For LuCu₂Si₂, the energy gap is zero.

What is the energy gap of Lu₂EuSe₄? It is 1.7 eV.

Another example is LuFeO₃, with an energy gap of about 2.06 eV.

LuCoC₂ is metallic, so its energy gap is 0 eV.

What is the energy gap of lutetium bismuthide? It has none, as it is a metal.

LuNiAl is metallic, so its energy gap is 0 eV.